C₁₄H₁₀ possesses an energy gap of approximately 3.9 eV. K₂EuGeSe₅ is a semiconductor whose energy gap is 1.84 eV. GeNb₂ has an energy gap of 0 eV. It is a metal. SrMnGe₂O₆ is known to have an energy gap of around 3.39 eV. It takes approximately 0.28 eV to lift an electron across the energy gap of Pb0.91Ge0.09Se. Another example is CsSn0.66Ge0.34Br3, with an energy gap of around 1.9 eV.